For CeTi2O6, the band gap is 2.7 eV.

CePd2Si2 is a metallic conductor, and has no band gap.

What is the band gap of CeErS3? It is 1.3 eV.

The band gap of CeCrGe3 is 0 eV, as it is metallic.

For Ce4Si3S12, $E_g$ = 2.38 eV.

CeTiGe has a band gap of 0 eV. It is a metal.